{"formula": "H2 (P63/mmc, for parahydrogen)", "source": "experimental", "heat of fusion [kJ/mol]": 0.12}
{"formula": "RbF (Fm-3m, by drop calorimetry)", "source": "experimental", "heat of fusion [kJ/mol]": 26}
{"formula": "CH2O2 (Pna21)", "source": "experimental", "heat of fusion [kJ/mol]": 13}